Table 3. Bandgap of some solids
Material	E_g (eV)
CeZn	0
Ce3Al11	0
Ce5Si3	0
CeRu3Si2	0
CeOs4P12	0.3
CeZn3P3	0.37